Experimental results

Researchers measured GaAs (F-43m, zinc blende) and found that its electron mass is 0.0665 m_e.

When Zn2InGaO5 (P63/mmc) is measured, the electron mass is 0.2 m_e.

Researchers measured Zn0.88Cd0.12Se (F-43m, 10.5 nm, 4.2 K) and found that its electron mass is 0.145 m_e.

When PbSe (Fm-3m, longitudinal) is measured, the electron mass is 0.07 m_e.